BPS4 has a 3.3 eV band gap. Consider ZnTm2S4, which has a band gap of 3.6 eV. Take the band gap of Ba3FeS4Cl to be about 1.65 eV. K3Ta2S11 is a semiconductor. Its band gap is 2.21 eV. Y6Si2.5S14 has a wider band gap (2.4 eV) than BaCu2S2 (2.3 eV). The band gap in Lu2SO2 amounts to approximately 4.48 eV. The band gap in GdScS3 amounts to approximately 2.1 eV. What is the band gap of Ni3S2? It has none, as it is a metal. OsAsS is known to have a band gap of about 1.3 eV.